E_g(lithium hexathiohypodiphosphate) = 3.74 eV. Lithium gallium disulfide is a wide-gap material with a gap of 4.15 eV. CsCuZrS3 is known to have a gap of about 1.42 eV. CsBa2GeS4Cl is known to have a gap of 3.33 eV. Cu0.645Ga0.615Ge0.38S2 is characterized by a gap of approximately 2.28 eV. BaHf0.331Zr0.669S3 has a gap of about 1.88 eV. HgSb4S8 exhibits a gap of 1.68 eV. The gap of AsSBr is 2.5 eV. PbS3Ta is a metal (E_g = 0 eV). Copper disulphide has a gap of 0 eV. It is a metal.